- Pt (Fm-3m, powder): Volume exponent q = dln(gamma)/dln(V) of the thermal Grüneisen parameter gamma under compression (positive means gamma falls as pressure rises), from a Mie-Grüneisen fit to P-V-T data at 300-1873 K up to 28 GPa; uncertainty ±0.5: value (measured) 0.5 dimensionless
- LaTiO3 (Pnma, film): Ratio c/a of out-of-plane to in-plane pseudocubic lattice parameter of a coherent pseudocubic (001) LaTiO3 film under +0.58% (tensile) biaxial misfit strain on NdScO3: value (measured) 0.992 dimensionless
- Pt (Fm-3m): Kraut-Kennedy coefficient C in Tm = T0[1 + C(1 - V/V0)], with T0 = 2041 K, fitted to platinum's measured melting points up to 107 GPa, 0 to 20% volume compression (positive: compression raises the melting point): value (measured) 6 dimensionless